Going from BaMn₂As₂ to BaBi₂Nb₂O₉, the gap rises from 0.86 eV to 3.3 eV.